Consider Cs1.96K0.04AgBiBr6, which has an energy gap of about 1.75 eV.

Mo6S3Br6 has an energy gap of around 1.64 eV.

E_g(KPb2Br5) = 4.12 eV.

The conduction band of H4Pb3C4Br4O4 lies approximately 3.71 eV above its valence band.

It takes 2.83 eV to lift an electron across the energy gap of La3AsS5Br2.

Cs2SnCl4.86Br1.14 has an energy gap of about 4.03 eV.